Yttrium palladium bismuthide is a narrow-gap material with a band gap of 0.1 eV. For yttrium iridate (Y2Ir2O7), the band gap is about 0.4 eV.